NaLiZnS₂ is characterized by a band gap of 3.41 eV. Rb₂LiVO₄ has a band gap of 3.8 eV. Li₂Ti₆O₁₃ is a wide-gap material whose band gap is around 3.52 eV. Li₂CdSnS₄ has a band gap of approximately 3.26 eV. It takes about 7.78 eV to lift an electron across the band gap of LiB₃O₅. Li₃GaN₂ possesses a band gap of approximately 4.15 eV.